- BaSO4 (Pnma, load 0.98 N): Vickers hardness (experimental) 1.86 GPa
- Ti4Co2O (Fd-3m, load 9.8 N): Vickers hardness (experimental) 9.7 GPa